Q: What linear thermal expansion coefficient has been measured for Mo0.786V0.214 (Im-3m, 310 to 1273 K)?
A: 6.903 10⁻⁶/K.